The band gap is 3.0 eV for SiC (α) and 2.92 eV for AgH₃C₄IN.